{"formula": "Nd2Zr1.8Ti0.2O7 (Fd-3m, pyrochlore, 300 K)", "source": "lab-measured", "unit cell": "a = 10.64 Å"}
{"formula": "Gd4O4Se3 (C2/m, powder, 295 K)", "source": "lab-measured", "unit cell": "a = 12.61 Å"}
{"formula": "InTe (Fm-3m)", "source": "lab-measured", "unit cell": "a = 6.16 Å, 29.2 Å³ per atom"}
{"formula": "Ba2NaNb5O15 (Cmm2, powder, orthorhombic tungsten bronze, 298 K)", "source": "lab-measured", "unit cell": "a = 17.6 Å, b = 17.62 Å, c = 3.99 Å"}